Au (Fm-3m, 293 K): Young's modulus along <110> (the value itself, not a change) of a single crystal of the Pd-50%Au alloy at 20 C; whether the 50% is by weight or by atoms is not stated | measured | value 11.8 1e5 kgf/cm2